CeRuSiH is a metal, with no energy gap. C7H8N2O2 is a semiconductor. Its energy gap is 2.49 eV.